{"formula": "H12C5BrNO (P21/m, 293 K)", "source": "measured", "unit cell": "10.03 Å³ per atom"}
{"formula": "Nb4N4.6O0.48 (I4/m)", "source": "measured", "unit cell": "c = 4.309 Å"}